The valence and conduction bands of Na₂CaV₄O₁₂ are separated by 2.92 eV.

V₂O₃ and Rb₂LiVO₄ have band gaps of 0.6 and 3.8 eV, respectively.

The accepted value for the band gap of VOCl is 2.0 eV.